composition	value (experimental) [omega0^2 per unit strain]
InAs (F-43m): Phonon deformation potential p of the zone-centre TO phonon of InAs: change in squared frequency, in units of the unstrained omega0^2, per unit normal strain along the direction of vibration. Tensile strain is positive, so the negative value means tension softens the mode. Under (001) biaxial strain the in-plane TO mode shifts by [(p+q)*e_inplane + q*e_001]/(2*omega0)	-2.053